Laboratory data

As measured, YbMo6S8 (R-3) is found to have a unit cell of a = 9.151 Å, c = 11.392 Å, 18.36 Å³ per atom.
NbCo2 (Fd-3m) was studied experimentally, and its unit cell equals a = 6.774 Å, 12.95 Å³ per atom.
BaCuN (C2/c) was studied experimentally, and its unit cell equals 20.67 Å³ per atom.
As measured, AlNi0.91Cu0.09 (Pm-3m) is found to have a unit cell of a = 2.889 Å.
CeLiBi2 (P4/nmm, tetragonal CeTX2 type, 300 K) was studied experimentally, and its unit cell equals a = 4.484 Å, c = 10.879 Å.
Li3Ni2SbO6 (C2/m, 298 K) was studied experimentally, and its unit cell equals 9.40 Å³ per atom.
Al0.702Ni1.036V0.262 (Pm-3m) was studied experimentally, and its unit cell equals a = 2.894 Å.
As measured, S (Fddd, powder, orthorhombic alpha, 298 K) is found to have a unit cell of a = 10.492 Å, c = 24.559 Å.
As measured, Zr0.985Ti0.015O2 (P21/c, doped, monoclinic baddeleyite) is found to have a unit cell of a = 5.146 Å, b = 5.2 Å, c = 5.318 Å.
As measured, EuIrGe3 (I4mm, powder, tetragonal BaNiSn3-type) is found to have a unit cell of a = 4.43 Å, c = 10.041 Å.
C5H9NO3S (P1, 295 K) was studied experimentally, and its unit cell equals a = 5.09 Å, b = 5.884 Å, c = 6.521 Å.
As measured, GdCu5 (P6/mmm) is found to have a unit cell of a = 5.018 Å, c = 4.117 Å, 14.96 Å³ per atom.